NiI2 (P-3m1, film, 1 layer, scanning tunnelling spectroscopy, 2 K) was studied experimentally, and its band gap equals 2.03 eV.
Al0.28In1.72Se3 (P61, optical absorption edge) was studied experimentally, and its band gap equals 2.0 eV.
As measured, Fe2O3 (Pna21, film, Tauc plot) is found to have a band gap of 2.1 eV.
SrTa2O6 (P4/mbm, powder, diffuse-reflection absorption spectroscopy) was studied experimentally, and its band gap equals 3.8 eV.
As measured, MoO3 (Pnma, nanostructure, orthorhombic alpha-MoO3, UV-vis diffuse reflectance) is found to have a band gap of 3.06 eV.
As measured, Ti0.9532V0.0468O2 (I41/amd, diffuse reflectance, 295 K) is found to have a band gap of 3.12 eV.
KLaS2 (R-3m, band edge in photoluminescence excitation) was studied experimentally, and its band gap equals 3.82 eV.
SrP2 (P21/c, UV-vis spectroscopy) was studied experimentally, and its band gap equals 1.3 eV.
As measured, CuGa0.3Al0.7O2 (Pna21, diffuse reflectance absorption edge) is found to have a band gap of 2.09 eV.
Ca(FeO2)2 (Pnma, powder, diffuse reflectance) was studied experimentally, and its band gap equals 1.92 eV.
As measured, P (Cmce, black phosphorus (orthorhombic), scanning tunneling spectroscopy, 4.4 K) is found to have a band gap of 0.33 eV.
CoTa2O6 (P42/mnm, powder, trirutile, UV-Vis diffuse reflectance) was studied experimentally, and its band gap equals 3.22 eV.
(Al0.52Ga0.48)2O3 (C2/m, beta, monoclinic, XPS energy-loss onset) was studied experimentally, and its band gap equals 5.85 eV.
Zn(ScS2)2 (Fd-3m, powder, optical, 300 K) was studied experimentally, and its band gap equals 2.1 eV.
Cs2O (R-3m, powder, optical absorption, 4.2 K) was studied experimentally, and its band gap equals 1.65 eV.
PbBi0.4Sb1.6Te4 (R-3m, PbBi2Te4-type layered structure of seven-layer units, scanning tunnelling spectroscopy, 4.5 K) was studied experimentally, and its band gap equals 0.16 eV.
NaTaO3 (Pnma, powder, perovskite, diffuse reflectance) was studied experimentally, and its band gap equals 4.0 eV.
As measured, SnS2 (P-3m1, nanostructure, CdI2-type hexagonal, UV-vis-NIR absorption) is found to have a band gap of 2.23 eV.
Sb2S2.01Se0.99 (Pnma, orthorhombic stibnite-type alloy, UV-vis-NIR transmission) was studied experimentally, and its band gap equals 1.42 eV.
As measured, Lu0.95Pr0.05PO4 (I41/amd, onset of the slow component in time-resolved VUV luminescence excitation) is found to have a band gap of 8.8 eV.
Sr6Ti5O16 (I4/mmm, film, 46.2 nm, ellipsometry and reflectivity, in the basal plane) was studied experimentally, and its band gap equals 3.33 eV.
Rb3AuP2Se8 (Cc, powder, diffuse reflectance absorption edge, 295 K) was studied experimentally, and its band gap equals 2.22 eV.
Li0.062Ni0.938O (Fm-3m, diffuse reflectance) was studied experimentally, and its band gap equals 3.89 eV.
As measured, AgGaSe2 (I-42d, powder, optical band gap) is found to have a band gap of 1.8 eV.
As measured, GaTaO4 (P2/c, powder, diffuse reflectance) is found to have a band gap of 4.61 eV.
Al0.16Ga0.84As (P63mc, photoluminescence peak, 2 K) was studied experimentally, and its band gap equals 1.61 eV.
As measured, BiNbO4 (Pnna, powder, diffuse reflectance) is found to have a band gap of 3.08 eV.
As measured, KBiSe2 (Fm-3m, diffuse reflectance) is found to have a band gap of 0.84 eV.
Cu2ZnGeS2.04Se1.96 (I-4, external quantum efficiency edge) was studied experimentally, and its band gap equals 1.71 eV.
AgIO4 (I41/a, nanostructure) was studied experimentally, and its band gap equals 2.1 eV.
As measured, Sn0.40Ge0.60Se (Pnma, nanostructure, diffuse reflectance) is found to have a band gap of 1.05 eV.
Sr0.98Ti1.02O2.89N0.049 (Pm-3m, film, optical transmittance) was studied experimentally, and its band gap equals 3.38 eV.